Table 1. Energy gap of some solids
Material	Eg (eV)
Nb2Pt	0
Li2Pt3B	0
YPtIn	0
Cu3Pt	0
Ta3Pt	0
SrPt3P	0